Table 5. Band gap of some solids
Material	E_g (eV)
Cs2CdSn3Se8	2.16
Pb2Pd(SeO3)2Cl2	1.96
Nb3Se4	0
Ti3Se4	0